| Compound | E_g (eV) |
|---|---|
| RbSmGeSe4 | 2.2 |
| Tl2Hg3Se4 | 1.57 |
| Bi2Te2Se | 0.3 |
| Ga0.85In0.15Se | 1.89 |
| CuIn5Se8 | 1.32 |
| GaSe0.7Te0.3 | 1.79 |
| GeSe | 1.16 |
| CuIn3Se5 | 1.21 |
| CuGa0.95In0.05Se2 | 1.65 |
| CaSe | 3.85 |